Reported measurements

## AlHO2 (Pnma, powder, 298 K): Experimental Gibbs energy of diaspore (Pnma) minus that of boehmite (layered gamma-AlOOH) at 298 K, per two AlOOH; largest in magnitude of the published values, which span -15.5 to -6.7 with error bars of 5 to 13 (negative means diaspore is more stable)
Measured results
value: -15.5 kJ/mol per Al2O3 unit (two AlOOH)